The band gap in Ba0.6Sr0.4TiO3 amounts to around 3.1 eV.

BaTi(PO₄)₂ has a wider band gap (3.8 eV) than PbHg₃Ti₄O₁₂ (2.12 eV).

For Ti₆Sn₅, the band gap is zero.

Consider magnesium titanium trioxide, which has a band gap of approximately 3.7 eV.

Consider K₃Cu₃Th₂S₇, which has a band gap of about 2.49 eV.